UCoGa has a band gap of 0 eV. It is a metal. What is the band gap of Pd2SnU2? It has none, as it is a metal. UCoGe is a metal ($E_g$ = 0 eV). U3Sb4Co3 has a band gap of 0 eV. It is a metal. U2Pd2In is a metal ($E_g$ = 0 eV). For UB12, the band gap is zero.